CoSi2 (Fm-3m) was studied experimentally, and its work function equals 4.77 eV.

BiSI (Pnma, film) was studied experimentally, and its work function equals 4.5 eV.

As measured, IrTe2 (P-3m1, (001) face, 298 K) is found to have a work function of 5.3 eV.

As measured, Cu (Fm-3m, surface, (111) face, fcc) is found to have a work function of 4.95 eV.